Pr3WO6Cl3 ($E_g$ = 3.34 eV) is a wide-gap material. How wide is the band gap in ThNCl? It's about 3.79 eV. The band gap in Gd2Cl3 amounts to 0.85 eV. For TlHgCl3, $E_g$ = 2.74 eV.